Bandgap
- CuNb3O8: 1.3 eV
- Cu2WS4: 2.1 eV
- CuB2O4: 4.0 eV
- CuTlTe2: 0.9 eV